- H11C5NO (P21/c, 150 K): unit cell (experimental) 8.53 Å³ per atom